Laboratory data

compound	unit cell (experimental)
KTa0.63Nb0.37O3 (Pm-3m)	a = 3.994 Å
ZrRh3 (Pm-3m)	a = 3.927 Å, 15.14 Å³ per atom
CaZrO3 (Pm-3m)	a = 4.02 Å, 12.99 Å³ per atom
MgAl2S4 (Pnma)	a = 12.511 Å, b = 7.22 Å, c = 5.921 Å, 19.10 Å³ per atom